## Er0.9La0.1Cr0.8Fe0.2O3 (Pnma, orthorhombic perovskite, Pbnm setting)
Measured results
unit cell: a = 5.26 Å, b = 5.53 Å, c = 7.56 Å

## YbSb2O4Cl (P4212)
Measured results
unit cell: c = 8.78 Å

## YZnPO (R-3m)
Measured results
unit cell: a = 3.88 Å

## Na3NiF6 (P21/c)
Measured results
unit cell: 12.1 Å³ per atom

## La0.75Y0.25Cu2 (P6/mmm, 300 K)
Measured results
unit cell: a = 4.33 Å, c = 3.74 Å

## C26H20N2O4S4 (C2/c, 293 K)
Measured results
unit cell: a = 7.47 Å, b = 7.75 Å, c = 43.82 Å

## LiCdBO3 (P-6)
Measured results
unit cell: a = 8.31 Å, c = 3.26 Å, 10.8 Å³ per atom

## Sr3Nd2B4O12 (Pna21)
Measured results
unit cell: a = 7.39 Å, b = 8.79 Å, c = 16.18 Å, 12.5 Å³ per atom

## KPrS2 (R-3m, 302 K)
Measured results
unit cell: a = 4.19 Å, c = 21.89 Å, 27.8 Å³ per atom

## MgCu4Sn (F-43m)
Measured results
unit cell: a = 7.04 Å

## GdCo9Si4 (I4/mcm, polycrystal)
Measured results
unit cell: a = 7.77 Å, c = 11.5 Å

## Hf6Al2Pt (P-62m, polycrystal)
Measured results
unit cell: a = 7.91 Å, c = 3.34 Å

## Co0.7Zn0.3Fe2O4 (Fd-3m, 295 K)
Measured results
unit cell: a = 8.4 Å

## ZrPRu (Pnma)
Measured results
unit cell: a = 6.42 Å, b = 3.86 Å, c = 7.32 Å

## MnGa2H16C4S4N4 (C2/c, 293 K)
Measured results
unit cell: 10.9 Å³ per atom

## C6H18Cl6N2Pb (Pca21, phase IV, orthorhombic layered Ruddlesden-Popper perovskite, 100 K)
Measured results
unit cell: a = 16.31 Å, b = 26.29 Å, c = 7.54 Å

## HoSnRh (P-62m)
Measured results
unit cell: a = 7.54 Å, c = 3.77 Å, 20.7 Å³ per atom

## CaTa2.82Nb1.18O11 (P6322)
Measured results
unit cell: a = 6.23 Å, c = 12.28 Å

## C6H2F2IO (P-1, 296 K)
Measured results
unit cell: 14.8 Å³ per atom

## Ca3AsN (Pnma)
Measured results
unit cell: a = 6.71 Å, b = 9.52 Å, c = 6.72 Å, 21.5 Å³ per atom

## H9C3NClO (P-1, 293 K)
Measured results
unit cell: 9.0 Å³ per atom

## Ba2YInTe5 (Cmc21, 153 K)
Measured results
unit cell: a = 4.51 Å, b = 20.09 Å, c = 14.09 Å, 35.5 Å³ per atom

## ZnS (F-43m, nanostructure)
Measured results
unit cell: a = 5.4 Å

## KCoH3C3O6 (P6322, 180 K)
Measured results
unit cell: a = 6.99 Å, c = 8.44 Å, 12.8 Å³ per atom

## La3Te4 (I-43d)
Measured results
unit cell: a = 9.63 Å, 31.9 Å³ per atom

## CdCO3 (R-3m)
Measured results
unit cell: a = 4.91 Å, c = 8.12 Å, 11.3 Å³ per atom

## Ba2SmSbO6 (Fm-3m)
Measured results
unit cell: a = 8.5 Å, 15.4 Å³ per atom

## Cu3B7BrO13 (F-43c)
Measured results
unit cell: a = 11.96 Å, 8.9 Å³ per atom

## Pd0.23883Ag0.76117 (Fm-3m, film)
Measured results
unit cell: a = 4.04 Å

## NaMn(GeO3)2 (C2/c, powder, 295 K)
Measured results
unit cell: a = 9.85 Å, b = 8.76 Å, c = 5.58 Å

## CH3ON5 (P-1, 153 K)
Measured results
unit cell: 8.7 Å³ per atom

## Ge0.273Sn0.641Mn0.086Te (Fm-3m, cubic rock salt, 300 K)
Measured results
unit cell: a = 6.19 Å